Values from experiment

- Nd3TiSb5 (P63/mcm, of the Nd moments, with k = (0, 0, 0), by neutron diffraction, on a powder, at low temperature, for Nd): magnetic order (experimental) antiferromagnetic